Table 2. Energy gap of some solids
Material	E_g (eV)
OsSi	0.34
Os	0
NaOsO3	0.1
Ca2Os2O7	0.24
AsHfOs	0
Os2Y	0
CeOs4P12	0.3
Os2Nb	0
OsTa	0
LuOs3B2	0